| Crystal | E_g (eV) |
|---|---|
| chromium sulfide bromide | 1.5 |
| erbium orthochromite (ErCrO₃) | 3.28 |
| chromic oxide (Cr₂O₃) | 3.4 |
| CrBe₁₂ | 0 |
| holmium chromite | 3.29 |
| chromium diantimonide | 0.16 |